Measured properties

- C8H5BrN2S (P-1, 291 K): unit cell (measured) 12.42 Å³ per atom
- Na2BeSi4H8O14 (P212121, 293 K): unit cell (measured) a = 9.748 Å, b = 10.133 Å, c = 11.954 Å, 10.18 Å³ per atom
- PbO (P4/nmm, 300 K): unit cell (measured) c = 5.023 Å
- Eu (Im-3m, 5 K): unit cell (measured) a = 4.551 Å
- Gd4O4Se3 (C2/m, powder, 295 K): unit cell (measured) c = 4.174 Å
- BaTiO3 (Pm-3m): unit cell (measured) a = 4.009 Å, 12.89 Å³ per atom
- Ca2Mg5Si8H2O24 (C2/m): unit cell (measured) 11.04 Å³ per atom
- CeAuGe (P63mc, polycrystal): unit cell (measured) a = 4.457 Å, c = 7.91 Å